Band gap
- CaBi2Nb2O9: 3.46 eV
- SrCaTa2(NO2)2: 2.35 eV
- Ba2YNbO6: 3.8 eV
- ZnRh2O4: 2.2 eV